The bandgap is 0.92 eV for Ba₂TbBiO₆ and 2.16 eV for Ba₄Ga₄SnSe₁₂.